Ce3PdIn11 is a metal (Eg = 0 eV). The gap is 3.23 eV in Rb2InP2S7, against 1.8 eV in InSb2S4Cl. What is the gap of InN? It is around 0.7 eV. Eg(In1.6Ga0.4HgSe4) = 1.69 eV. With a gap of 5.15 eV, In(OH)3 is an insulator. Al1.04In0.96P2's gap is 2.3 eV. Sr2InO3CuSe is a semiconductor. Its gap is approximately 1.88 eV. Another example is Ga0.90In0.10Se, with a gap of 1.92 eV. Ba2YInTe5 is characterized by a gap of approximately 1.36 eV.